How wide is the band gap in Cu3DyS3? It's about 1.6 eV. It takes around 2.12 eV to lift an electron across the band gap of Ag2BaGeS4. What is the band gap of Na2Ga2SiS6? It is approximately 3.93 eV. The band gap in BaZrS3 amounts to 1.81 eV. ZrS is metallic, so its band gap is 0 eV. CeTmS3 is known to have a band gap of 1.3 eV. The valence and conduction bands of NaSnAsS4 are separated by 2.17 eV. SrNdCuS3's band gap is 1.94 eV. Al2Ag2Bi2S3Cl8 is a semiconductor. Its band gap is 2.2 eV. The accepted value for the band gap of RbCuTeS3 is 1.95 eV.